Ce3PdIn11 has no energy gap: it is a metal. Consider Al1.04In0.96P2, which has an energy gap of around 2.3 eV. Another example is indium(III) arsenide (InAs), with an energy gap of approximately 0.36 eV. The conduction band of Ba4In8Sb16 lies about 0.1 eV above its valence band. CeInPt4 has an energy gap of 0 eV. It is a metal. The energy gap in In3GaAs4 amounts to about 0.57 eV.